Tb2O3
Energy gap: 3.8 eV

EuO
Energy gap: 1.12 eV

NaRhO2
Energy gap: 1.8 eV

Ag2SO4
Energy gap: 3.86 eV

RuO2
Energy gap: 0 eV

V6O13
Energy gap: 0.12 eV